Band gap
- CaC6: 0 eV
- CaNi2: 0 eV
- Sr2CaTeO6: 3.75 eV
- Ca2CuO2Cl2: 2.04 eV
- CaCe2S4: 2.15 eV
- CaIrO3: 0.34 eV